For Lu2Si2O7, the band gap is 7.15 eV. BiMnVO5 has a band gap of approximately 1.8 eV. For Sr2Sb2S3O2, the band gap is about 2.44 eV. For Lu0.5Nd0.5VO4, the band gap is 3.65 eV. How wide is the band gap in MgGeO3? It's approximately 5.68 eV. The band gap of VOCl is 2.0 eV.